Measured properties

By experiment, one obtains for EuOF (Fm-3m, 298 K) a unit cell of a = 5.54 Å.
Measurements on CeCuSi (P63/mmc) yield a unit cell of a = 4.22 Å, c = 7.95 Å, 20.4 Å³ per atom.
By experiment, one obtains for CuPd (Fm-3m) a unit cell of a = 3.75 Å.
By experiment, one obtains for CaMnO3 (Pnma, powder, orthorhombic perovskite, Pnma setting) a unit cell of a = 5.28 Å, b = 7.47 Å, c = 5.27 Å.
By experiment, one obtains for Y2H2C (P-3m1) a unit cell of a = 3.66 Å, c = 6 Å, 13.9 Å³ per atom.
By experiment, one obtains for Ba2PdO3 (Immm) a unit cell of a = 3.84 Å, b = 4.08 Å, c = 13.34 Å, 17.4 Å³ per atom.
Measurements on PbTiO2.9F0.1 (P4mm, 300 K) yield a unit cell of a = 3.91 Å, c = 4.13 Å.
By experiment, one obtains for Na5ReO6 (C2/m) a unit cell of 10.8 Å³ per atom.